The energy gap of Ta₃PbS₆ is 0 eV, as it is metallic.

The accepted value for the energy gap of BaTa₂V₂O₁₁ is 2.36 eV.

MnTa₃S₆ is metallic, so its energy gap is 0 eV.

Ba₂ScTaO₆ exhibits an energy gap of 4.66 eV.

For strontium bismuth tantalate (SrBi₂Ta₂O₉), the energy gap is approximately 4.0 eV.

For Ba₅Ta₄O₁₅, E_g = 3.9 eV.